Table 4. Energy gap of some solids
Material	E_g (eV)
La2Te3	1.4
LaZnPO	1.5
LaTaO2N	1.9
La2Se3	2.3
La2MoO6	3.65
LaInPt	0
La4Sb3	0
LaB4	0
Cs2NaLa0.995Ce0.005Br6	5.95
La2Sn2O7	4.5